Band-gap energy
- cobalt tantalate (CoTa₂O₆): 3.22 eV
- TaPbS₂: 0 eV
- Ga₂SnTa₅: 0 eV
- calcium metatantalate (CaTa₂O₆): 4.0 eV